For Ce₃Sn₇, the forbidden gap is zero. The forbidden gap in cerium niobate (CeNbO₄) amounts to 3.25 eV. What is the forbidden gap of CeOs₄P₁₂? It is 0.3 eV. Cerium scandate (CeScO₃) is a semiconductor whose forbidden gap is 2.91 eV. What is the forbidden gap of CeIr₅? It has none, as it is a metal. CeRh₃ is a metallic conductor, and has no forbidden gap.